Reported measurements

Q: What unit cell has been measured for Tm2O2S (P-3m1, powder)?
A: a = 3.74 Å.

Task: give the experimental result for SrTaO2N (I4/mcm).
Answer: unit cell a = 5.702 Å, c = 8.079 Å

Task: give the experimental result for TiFe2O5 (C2/c).
Answer: unit cell 10.43 Å³ per atom

Q: What unit cell has been measured for W2CoB2 (Immm)?
A: b = 4.564 Å.

Task: give the experimental result for CaCuBi (P63/mmc).
Answer: unit cell a = 4.54 Å, c = 8.1 Å

Task: give the experimental result for C11H17NO3 (P1, 150 K).
Answer: unit cell 8.79 Å³ per atom

Q: What unit cell has been measured for K3InP2 (Ibam)?
A: c = 6.816 Å.

Q: What unit cell has been measured for LiNbO3 (R3c, powder)?
A: a = 5.148 Å, c = 13.848 Å.